Reported measurements

compound	unit cell (measured)
SrNiF4 (Cmc21)	a = 3.94 Å, b = 14.44 Å, c = 5.65 Å
V9Pt16 (Fm-3m)	a = 3.86 Å